Y₂Fe₁₄B is a metal, with no band gap.

With a band gap of approximately 1.82 eV, FeAgO₂ is a semiconductor.

Fe₃Al is metallic, so its band gap is 0 eV.

Ca₃Fe₂Cl₂O₅'s band gap is about 2.08 eV.

FePSe₃ exhibits a band gap of approximately 1.3 eV.

FeGa2.634Al0.366 ($E_g$ = 0.4 eV) is a narrow-gap material.

LaFe₄As₁₂ is a metallic conductor, and has no band gap.

PrFeO₃'s band gap is about 1.99 eV.

The valence and conduction bands of Sr₃Fe₂Cl₂O₅ are separated by 2.2 eV.

The band gap of LuFe₂O₄ is about 0.5 eV.